Sb0.4Bi0.6SeI is a semiconductor with a band gap of about 1.34 eV.

LiMgBi has a 0.4 eV band gap.

Silver bismuthate (AgBiO3) is known to have a band gap of approximately 0.87 eV.

The valence and conduction bands of BiRhO3 are separated by 1.3 eV.

AgBi is a metallic conductor, and has no band gap.

Bismuth thiobromide has a band gap of 1.88 eV.